Cu₂S (chalcocite) has an energy gap of 1.2 eV.

For Cu2ZnSnS0.92Se3.08, the energy gap is approximately 1.19 eV.